Lu₃Al₅O₁₂ possesses a band gap of about 7.0 eV. It takes 4.0 eV to lift an electron across the band gap of As₂O₃. Another example is DyVO₄, with a band gap of approximately 3.72 eV. For BiGdO₃, the band gap is about 2.25 eV.